Table 1. Band gap of some solids
Material	Eg (eV)
Tl₃Bi₃(PS₄)₄	1.88
Ba₃GeS₅	3.0
CeSF	2.08
Cu1.10Ga1.09Ge0.91S4	2.49